Values from experiment

[experimental] Zr11Sb18 (I-42d, 293 K): unit cell = a = 6.77 Å, c = 60.07 Å, 23.7 Å³ per atom
[experimental] Bi6As9Se4S10O20F65 (P-1, 125 K): unit cell = 15.9 Å³ per atom
[experimental] Y6NiI10 (P-1, 293 K): unit cell = a = 7.57 Å
[experimental] CF5NS (Pnma): unit cell = a = 9.49 Å, b = 5.85 Å, c = 8.39 Å
[experimental] SbCl3F2 (I4): unit cell = a = 12.81 Å, c = 7.28 Å, 24.9 Å³ per atom
[experimental] Mn0.8Co2.2O4 (Fd-3m, cubic spinel): unit cell = a = 8.17 Å
[experimental] NaCa9MnP7O28 (R3c): unit cell = a = 10.38 Å, c = 37.08 Å, 12.5 Å³ per atom
[experimental] LuRh (Pm-3m): unit cell = a = 3.33 Å, 18.5 Å³ per atom